Measured properties

compound & method & unit cell \\
\hline
GaFe2Mn (Pm-3m, polycrystal, 295 K) & experiment & a = 3.701 Å \\
Ca0.67Sr0.33Co1.90As2 (I4/mmm) & experiment & a = 3.973 Å, c = 10.811 Å \\
Ba2Cu(PO4)2 (C2/m) & experiment & a = 12.16 Å, b = 5.13 Å, c = 6.88 Å \\
BaMg2 (P63/mmc) & experiment & a = 6.679 Å, c = 10.613 Å, 34.16 Å³ per atom \\
Cu2H11C5SI2N (P21/c, 115 K) & experiment & 13.76 Å³ per atom \\
Mn3B2O6 (Pnnm) & experiment & a = 4.646 Å, b = 5.658 Å, c = 8.74 Å, 10.44 Å³ per atom \\
MnSnNi2 (Fm-3m) & experiment & a = 6.046 Å \\
GaCuSe2 (I-42d) & experiment & a = 5.612 Å \\
H5C5SNO (P21/c, 180 K) & experiment & 11.09 Å³ per atom \\
CuClLaNb2O7 (Pbam, powder, orthorhombic layered perovskite, 2 K) & experiment & a = 7.756 Å, b = 7.751 Å, c = 11.714 Å \\
ScRuAl (P63/mmc) & experiment & a = 5.229 Å \\
Rb5Tl3O (Cmcm, 273 K) & experiment & a = 8.718 Å, b = 33.293 Å, c = 9.124 Å, 36.78 Å³ per atom \\
C13H11Br2N2Sb (Cm, 120 K) & experiment & a = 7.781 Å, b = 16.546 Å, c = 5.573 Å \\
C5H10N3Cl (P212121, 100 K) & experiment & a = 6.963 Å, b = 9.373 Å, c = 10.942 Å, 9.40 Å³ per atom \\
C4H9Cl3N5P3 (P-1, 120 K) & experiment & 11.79 Å³ per atom \\
NH4As4O6I (P6/mmm) & experiment & a = 5.29 Å, c = 9.338 Å \\
Li0.02Ni0.98O (Fm-3m) & experiment & a = 4.177 Å \\
KBiF6 (P-4c2, powder) & experiment & a = 5.248 Å, c = 10.07 Å \\
Th2Fe17N2.6 (R-3m) & experiment & a = 8.798 Å, c = 12.703 Å \\
C2H4N3 (P21/c, 153 K) & experiment & 9.26 Å³ per atom \\
FeTeCl7 (P1) & experiment & a = 6.539 Å, b = 8.388 Å, c = 9.966 Å \\
RhSi (P213, powder) & experiment & a = 4.676 Å \\
KH6C2S2NO4 (P21/c) & experiment & 11.51 Å³ per atom \\
NbNi2Sn (Fm-3m) & experiment & a = 6.156 Å, 14.58 Å³ per atom \\